Cu₇GeSe₅I is a semiconductor with an energy gap of around 1.37 eV.

Pb₅S₂I₆ ($E_g$ = 1.8 eV) is a semiconductor.

Cs₃Bi₂I₆Br₃ has a 2.05 eV energy gap.

What is the energy gap of Ho? It has none, as it is a metal.

Ho₂O₃'s energy gap is approximately 5.3 eV.

HoNi0.92Sb's energy gap is around 0.15 eV.